Measured properties

[measured] NbCrO4 (P42/mnm): shear modulus = 100 GPa